Sr2CrReO6 (Fm-3m, film): Average out-of-plane lattice constant c (double-perovskite cell) once tensile (001) biaxial strain has relaxed to about zero, in-plane a = 7.812 A, c/a = 1.002; the strained part of the same film has a = 7.872 A and c = 7.810 A | experimental | value 7.83 A
AgBr (Fm-3m): Cubic lattice constant a of rocksalt AgBr under a pressure of 6.2 GPa, down from 5.7721 A at zero pressure | experimental | value 5.5673 A
In2O3 (Ia-3, film): Mean Mo-O bond length around Mo substituting for In in In2O3 (about 1% of cations), shorter than the host's In-O bond of 2.16 Å | experimental | value 2.05 A
TaSe2 (P63/mmc, powder, 3 K): In-plane lattice constant a of TaSe2 after the change from 2H to octahedral 1T, at 3 K (absolute value, average P-3m1 cell; larger than in 2H, whose threefold supercell has a = 10.2976 A in the same study) | experimental | value 3.4703 A
Bi2TeSe2 (R-3m, powder): Lattice constant a (hexagonal axes) of rhombohedral Bi2Se2Te compressed to 6.8 GPa | experimental | value 4.0585 A
MgO (Fm-3m, powder, 298 K): Rh-O nearest-neighbour bond length around Rh3+ on Mg sites in MgO (about 0.3 wt% Rh, mostly near the surface), by Rh K-edge EXAFS at 298 K; uncertainty 0.01 A, coordination number 6.6; shorter than the host's Mg-O bond of 2.11 A | experimental | value 2.06 A
NpSeO (P4/nmm): Longer of the two Np-S bond lengths when all the Se of NpOSe is replaced by S (the isostructural end member NpOS, not a dilute dopant); the longer Np-Se bond in unsubstituted NpOSe is 3.077 A, so S shortens the bond | experimental | value 2.9067 A
MnPd3 (I4/mmm, powder, 70 K): Lattice constant a of MnPd3 in its collinear antiferromagnetic state at 70 K | experimental | value 3.8934 A
NiSi (Pmmn, polycrystal, 295 K): Lattice constant a (the longer axis of the pseudo-square plane) of Pmmn NiSi under 5.1 GPa of hydrostatic pressure at room temperature, down from 3.2742 A at zero pressure | experimental | value 3.257 A
AlNi3 (Pm-3m, (111) face): Rippling of the top layer of the clean Ni3Al(111) surface of a thick crystal: height of the Al atoms above the plane of the Ni atoms (positive = Al outward, toward the vacuum), uncertainty 0.03 A | experimental | value 0.06 A
Se (R-3m, powder, 295 K): Lattice constant a (hexagonal axes) of beta-Po-type Se at a pressure of 125 GPa | experimental | value 3.8205 A
Si2Ni (Fm-3m, film, (111) face): Contraction of the outermost Ni-Si interlayer distance at the Si-Ni-Si terminated NiSi2(111) surface, relative to the bulk spacing (positive means inward relaxation) | experimental | value 0.19 A
MnCuAs (P4/nmm, film): Out-of-plane lattice constant c of tetragonal CuMnAs under tensile biaxial (001) strain: fully strained film on GaP with in-plane a = 3.853 A, about +0.8% (positive is tensile) relative to the relaxed film on GaAs (a = 3.822 A, c = 6.299 A); c shrinks under tension | experimental | value 6.278 A
MoP (P-6m2, powder): Lattice constant c under a hydrostatic pressure of 10.3 GPa at room temperature (down from 3.2050 A at ambient pressure) | experimental | value 3.1708 A
TiAl (P4/mmm): Lattice constant c of gamma-TiAl when 5 at.% Zr replaces Ti in a Ti-44Al-0.2B alloy; it rises from 4.0603 A without Zr | experimental | value 4.0743 A
LaRhO3 (Pnma, film, 12 nm): Out-of-plane pseudocubic lattice parameter of undoped LaRhO3 clamped in plane to SrTiO3 (3.905 A), the x = 0 reference of a La1-xSrxRhO3 film series | experimental | value 3.98 A
LaMnO3 (Pnma, 295 K): Mn-O bond length at room temperature with 25% of Mn replaced by Ni, fitted as one shell of six oxygens; undoped LaMnO3 in the same study has a Jahn-Teller split of four bonds at 1.94 A and two at 2.21 A | experimental | value 1.95 A
MgF2 (P42/mnm): Lattice constant a at ambient conditions of the alpha-PbO2-type (Pbcn) phase made from rutile-type MgF2 at high pressure and temperature | experimental | value 4.59 A
Sn (I41/amd, 298 K): Lattice constant c of the beta-Sn-type Sn-Ge solid solution held at 9.9 GPa (not an ambient-pressure value), with about 44% of Sn replaced by Ge as estimated from Vegard's law. The alloy decomposes on release below 0.9 GPa | experimental | value 2.915 A
Pd (Fm-3m, 300 K): Cubic lattice constant a of fcc Pd compressed to 83.0 GPa at 300 K (quasi-hydrostatic, KCl medium) | experimental | value 3.607 A
SnO2 (P42/mnm, film): Out-of-plane (002) spacing, c/2, under about 0.4% biaxial compression in the (001) plane (d110 = 3.336 A); unstrained bulk has d002 = 1.593 A and d110 = 3.350 A | experimental | value 1.598 A
Y (Im-3m): Lattice constant b (the short axis) of the Fddd phase of yttrium (oF16, 16 atoms per cell), measured under 123 GPa | experimental | value 2.762 A
NiO (Fm-3m, film, 60 nm): Out-of-plane lattice constant c of a (001) NiO film held in biaxial tension at in-plane a = 4.201 A (about +0.55% in-plane strain, positive is tensile); c is contracted from 4.178 A in the unstrained bulk reference | experimental | value 4.164 A
GeTe (R3m, powder, 295 K): In-plane lattice constant of the doubled hexagonal cell (twice the standard a) at room temperature with 30% of Ge replaced by Sn, up from 8.332 Å in undoped GeTe | experimental | value 8.52 A
CaO (Fm-3m, powder): Bowing parameter of the cubic lattice constant of rocksalt Cd1-xCaxO between CdO and CaO, from a quadratic fit in x; positive here means the lattice constant lies below Vegard's straight line | experimental | value 0.03088 A
K (Im-3m): Cubic lattice constant of bcc K under a pressure of 3 GPa (uniform compression, not biaxial strain), down from 5.328 A at zero pressure | experimental | value 4.622 A
ReB2 (P63/mmc, powder, 298 K): Lattice constant a under a quasi-hydrostatic pressure of 19.3 GPa at 25 degC (2.8991 A at ambient pressure) | experimental | value 2.8399 A
MnN (I4/mmm, powder, 295 K): In-plane lattice constant at room temperature of θ-MnN doped with 1 wt% Li, in the face-centred F4/mmm cell (√2 times a of the standard I4/mmm cell); an absolute value, not a change | experimental | value 4.2195 A
LaB6 (Pm-3m, 300 K): Cubic lattice constant under 6.9 GPa of pressure, down from 4.1581 A at ambient pressure | experimental | value 4.1086 A
La(CoP)2 (I4/mmm, powder, 20 K): Lattice constant c of LaCo2P2 in the ferromagnetic state at 20 K, the smallest value seen on cooling (an absolute length, not a change); below the Curie temperature of 132 K the cell contracts along c and expands in the ab plane | experimental | value 10.998 A
In2O3 (Ia-3, nanostructure): Mean first-shell Sn-O bond length around Sn substituting for In, averaged over both cation sites, at 8.6 cation % Sn in air-annealed In2O3 (In-O in the same sample is 2.179 A) | experimental | value 2.07 A
C2H8N2 (P21/c, 293 K): Lattice constant a of the pressure-frozen P21/c polymorph of 1,2-diaminoethane (later named phase III, distinct from the ambient-pressure form) under 0.3 GPa at 293 K | experimental | value 5.031 A